The gap of YbGa₅Co is 0 eV, as it is metallic.

YbPd has a gap of 0 eV. It is a metal.

The valence and conduction bands of YbTe are separated by 1.8 eV.

Yb₂O₃ is characterized by a gap of 4.9 eV.